C10H8 exhibits a forbidden gap of about 5.0 eV. With a forbidden gap of around 2.49 eV, C7H8N2O2 is a semiconductor.